| Material | Band gap (eV) |
|---|---|
| BaHf0.331Zr0.669S3 | 1.88 |
| HfS1.81Te0.19 | 0.88 |
| HfGeTe4 | 0.6 |
| HfOs2 | 0 |